composition, source, unit cell
Ca2.1Ni11.9P7 (P-6), measured, "a = 9.1 Å, c = 3.68 Å"
KEuW2O8 (C2/c), measured, 13.4 Å³ per atom
UTe4Br5 (P-1), measured, 35.2 Å³ per atom
"CeIrSb (Pnma, powder, orthorhombic epsilon-TiNiSi type)", measured, "a = 7.35 Å, b = 4.57 Å, c = 7.93 Å"